The conduction band of CuCrSnSe4 lies around 0.5 eV above its valence band.

For KCu4Se3, the band gap is zero.